BaZnBO3F
Bandgap: 5.56 eV

Cu2ZnSnSe4
Bandgap: 1.0 eV

Cu2ZnGeS4 (orthorhombic)
Bandgap: 2.1 eV

Sr(ZnGe)2
Bandgap: 0 eV

LaZn3P3
Bandgap: 0.4 eV

Zn2Te3O8
Bandgap: 3.75 eV

Li0.1Zn0.9Ge1.1Ga0.9N3
Bandgap: 3.1 eV

CaMgZnN2
Bandgap: 2.45 eV

Mn0.47Zn0.53SiN2
Bandgap: 3.8 eV

Zn0.9Mn0.1Ga2Se4
Bandgap: 2.34 eV